Another example is Cs2LiYBr6, with a forbidden gap of about 5.7 eV. For Li2O, the forbidden gap is 8.0 eV. Eg(LiEuPSe4) = 2.0 eV. What is the forbidden gap of Li2CO3? It is 7.5 eV.